The gap is 2.06 eV for strontium iron niobate (Sr2FeNbO6), 1.89 eV for NbS2Cl2, 2.95 eV for Pb3Nb4O13, 1.65 eV for Nb8Cu2O21, 3.6 eV for KTa0.5Nb0.5O3 and 0 eV for Nb3Ir.